Reported measurements

## CdSe (P63mc): Valence-band deformation potential D4 (= -C4) of wurtzite CdSe: change of the crystal-field splitting (px,py-like states above pz-like) per unit in-plane strain sum (exx+eyy) at fixed c, tension positive
Measured results
value: -2.2 eV per unit strain